Measured properties

Task: give the experimental result for CuSb6S2O16 (P-1, 293 K).
Answer: unit cell 14.58 Å³ per atom

Task: give the experimental result for ErFWO4 (P-1).
Answer: unit cell a = 4.676 Å, c = 6.822 Å

Q: What unit cell has been measured for C7H9 (P21/c)?
A: 8.65 Å³ per atom.

Task: give the experimental result for Ce2RuZn4 (P4/nmm, powder, tetragonal Ce2RuZn4 type).
Answer: unit cell a = 7.196 Å, c = 5.2 Å

Q: What unit cell has been measured for Na3YB2O6 (P21/c)?
A: 12.17 Å³ per atom.

Q: What unit cell has been measured for Ce0.55Y0.45 (R-3m, 9-layer polytype)?
A: a = 3.645 Å, c = 26.368 Å.

Task: give the experimental result for Eu2Mo5O18 (Pbcn, 296 K).
Answer: unit cell a = 19.261 Å, b = 9.462 Å, c = 9.378 Å, 17.09 Å³ per atom

Q: What unit cell has been measured for TbNiSn (Pnma)?
A: a = 7.149 Å, b = 4.459 Å, c = 7.664 Å.

Q: What unit cell has been measured for Co(AsO2)2 (P42/mbc, 293 K)?
A: a = 8.345 Å, c = 5.62 Å.

Q: What unit cell has been measured for U0.88Th0.12O2 (Fm-3m, fluorite)?
A: a = 5.485 Å.

Q: What unit cell has been measured for NaPH6NO4F (Pc, 299 K)?
A: 9.63 Å³ per atom.

Q: What unit cell has been measured for V2HgO6 (Pbca)?
A: a = 4.925 Å, b = 14.43 Å, c = 5.984 Å, 11.81 Å³ per atom.